Some typical values of the band-gap energy are 2.12 eV for Nd4InSbS9, 1.9 eV for NdZnAsO, 21.58 eV for Ne and 0 eV for Ni3ZnN.